CuRh₂Se₄ is a metal (Eg = 0 eV). Lanthanum rhodium oxide's band gap is approximately 1.6 eV. Rh₂Sr has a band gap of 0 eV. It is a metal. Pb₂Rh is metallic, so its band gap is 0 eV. LaRhIn₅ is metallic, so its band gap is 0 eV. The band gap of rhodium monophosphide is 0 eV, as it is metallic.